Laboratory data

## BeO (P63mc): Lattice constant a under 5.0 GPa of hydrostatic pressure (down from 2.6983 Å at ambient pressure)
Experimental results
value: 2.6776 A

## CeO2 (Fm-3m): Ce-O nearest-neighbour bond length in CeO2 with 5% of the Ce replaced by La
Experimental results
value: 2.347 A

## NiSi (Pmmn, polycrystal, 295 K): Lattice constant a (the longer axis of the pseudo-square plane) of Pmmn NiSi under 44 GPa of quasi-hydrostatic pressure at room temperature, down from 3.2742 A at zero pressure
Experimental results
value: 3.2066 A

## LaCrGe3 (P63/mmc, powder, 5 K): Lattice constant a in the ferromagnetic state at 5 K; it is smaller than the same sample's 6.176 A in the paramagnetic state at 295 K (ordinary thermal contraction included)
Experimental results
value: 6.169 A

## N2 (Pa-3, 19.6 K): Cubic lattice constant of solid α-N2 (four molecules per cell) compressed to 3785 atm (0.384 GPa) at 19.6 K
Experimental results
value: 5.433 A

## Y2Si2O7 (C2/m, powder): Lattice constant b (unique axis) of Y2Si2O7 in the gamma form (P21/c, two formula units per cell) instead of the C2/m beta form; the absolute value in the P21/c cell, not a difference
Experimental results
value: 10.841 A

## Au (Fm-3m, 295 K): Cubic lattice constant of fcc gold compressed to a quasi-hydrostatic pressure of 42.1 GPa (ruby gauge, helium medium, room temperature), down from 4.078 Å at 0.2 GPa
Experimental results
value: 3.868 A

## LaCoO3 (R-3c, powder, 295 K): Site-averaged (Co,Ni)-O bond length at room temperature with 10% of the Co replaced by Ni, up from 1.9311 A in the undoped sample
Experimental results
value: 1.9338 A

## Sr(FeAs)2 (I4/mmm, 250 K): Fe-As bond length at 250 K with 67% of the Sr in SrFe2As2 replaced by Ca, slightly shorter than the 2.3890 A of pure SrFe2As2
Experimental results
value: 2.3855 A

## Cu (Fm-3m, nanostructure): Lattice constant c of copper in the hexagonal close-packed (2H, P63/mmc) structure instead of fcc, in nanocrystals about 63 nm across
Experimental results
value: 4.21 A

## SiO2 (P3221): Lattice constant c of alpha-quartz under 4.79 GPa of hydrostatic compression; it shrinks from 5.40427 A at ambient pressure
Experimental results
value: 5.2797 A

## ZrCoH3 (Cmcm, powder): Zr-D distance for deuterium on the minority 8e interstitial site with 30% of Co replaced by Ni (ZrCo0.7Ni0.3D3); longer than the 1.937 A without Ni
Experimental results
value: 2.022 A

## Se (R-3m, powder, 295 K): Lattice constant a (hexagonal axes) of beta-Po-type Se at a pressure of 125 GPa
Experimental results
value: 3.8205 A

## K (Im-3m): Cubic lattice constant of bcc K under a pressure of 1.2 GPa (uniform compression, not biaxial strain), down from 5.328 A at zero pressure
Experimental results
value: 4.936 A

## K2SnCl6 (Fm-3m, powder, P21/n setting, 40 K): Lattice constant a of monoclinic K2SnCl6 at 40 K in the P21/n setting of P21/c (corresponds to cubic a divided by sqrt 2)
Experimental results
value: 6.9831 A

## LiNbO3 (R3c, powder): Mean Fe-O bond length of Fe3+ on the Li site in oxidised LiNbO3 with 1 mol% Fe (the mean Li-O bond in the undoped crystal is about 2.16 A)
Experimental results
value: 2.03 A

## SnO2 (P42/mnm, film): Out-of-plane (002) spacing, c/2, under about 0.3% biaxial compression in the (001) plane (d110 = 3.340 A); unstrained bulk has d002 = 1.593 A and d110 = 3.350 A
Experimental results
value: 1.596 A

## ReB2 (P63/mmc, powder, 298 K): Lattice constant c under a quasi-hydrostatic pressure of 19.3 GPa at 25 degC (7.472 A at ambient pressure)
Experimental results
value: 7.385 A

## MnO2 (Pnma, powder): Lattice constant c (repeat along the octahedral chains) of MnO2 in the Pnnm (CaCl2-type) structure, measured under a pressure of 7.3 GPa; this phase forms from rutile-type MnO2 above about 0.3 GPa
Experimental results
value: 2.862 A

## GaAs (F-43m, 10 K): Approximate amount by which In-As bonds are longer than Ga-As bonds within In(x)Ga(1-x)As alloys, x = 0.17 to 0.83 (In-As minus Ga-As)
Experimental results
value: 0.14 A

## Sr(FeAs)2 (I4/mmm, 250 K): Fe-As bond length at 250 K in SrFe2As2 with 67% of the Sr replaced by Ca; the same study finds a slightly longer 2.3890 A in unsubstituted SrFe2As2
Experimental results
value: 2.3855 A

## YGa2 (P6/mmm, powder): Lattice constant a at a pressure of 8 GPa, just after the isostructural collapse to the low-c/a AlB2-type phase (4.19 A at zero pressure, 4.130 A at 6.32 GPa before the collapse)
Experimental results
value: 4.218 A

## CaGeO3 (P-1): Longest cell edge (the length itself, not a change) of triclinic wollastonite-type Ca1-xSrxGeO3 with Sr on 10 to 15% of the Ca sites (exact x not stated), spread over all three Ca sites
Experimental results
value: 8.147 A

## Al5Mo (P321): Lattice constant a (hexagonal axes) of the rhombohedral R-3c room-temperature form of MoAl5, with 6 formula units per cell
Experimental results
value: 4.951 A

## GaSb (F-43m, film): Ga-Sb nearest-neighbour bond length in single-phase GaSb0.5As0.5 (half of the Sb replaced by As), contracted from 2.640 A in pure GaSb
Experimental results
value: 2.619 A

## Pd (Fm-3m, nanostructure): Mean distance from a Pd atom to its nearest metal neighbours (Pd or Ru) in fcc Pd0.5Ru0.5 nanoparticles; shorter than the 2.740 A measured in pure Pd
Experimental results
value: 2.731 A

## Se (P3121, powder): Lattice constant c (hexagonal axes) of the beta-Po-type rhombohedral phase Se-V (R-3m), formed by compressing trigonal Se, measured at 94 GPa and room temperature
Experimental results
value: 2.9086 A

## TiS (R-3m): Lattice constant c of TiS in the NiAs-type (P63/mmc) form, with two formula units per cell, rather than the R-3m form
Experimental results
value: 6.38 A

## Ni3S4 (Fd-3m, powder, 295 K): Mean Ni-S bond length (+/-0.02 A, averaged over tetrahedral and octahedral Ni) in Fe0.75Ni2.25S4, where Fe replaces Ni on octahedral sites; it shortens as Fe content rises
Experimental results
value: 2.23 A

## Mg3BN3 (P63/mmc, powder): Lattice constant b (middle axis) of the high-pressure orthorhombic Pmmm phase, one formula unit per cell, formed from the hexagonal P63/mmc phase (a = 3.5445 A, c = 16.0354 A, two formula units)
Experimental results
value: 3.1336 A

## LiFeAs (P4/nmm, powder, 6.5 K): Lattice constant c of LiFeAs at 6.5 K in its observed state without magnetic order (no magnetic Bragg scattering, no structural distortion); the value itself, not a change
Experimental results
value: 6.3069 A

## Fe3Sn2 (R-3m, 295 K): Lattice constant a (hexagonal axes) of R-3m Fe3Sn2 under a hydrostatic pressure of 26 GPa at room temperature (down from 5.3194 A at 1 GPa)
Experimental results
value: 5.0858 A